Measured properties

compound	value (experimental) [at.% W]
SiMo3 (Pm-3n): Approximate critical tungsten content (about 10 atom %) above which A15 Mo3Si with W substituted for Mo was found by experiment to be no longer stable; adding W destabilises the phase. The source does not say whether the percentage is of all atoms or of the metal sites	10
TiCo (Pm-3m, polycrystal, 1473 K): Maximum solubility of W in B2 TiCo at 1473 K, approximate, in per cent of all atoms (saturated phase Co56.0Ti40.9W3.1, in equilibrium with bcc W and Co2Ti)	3.1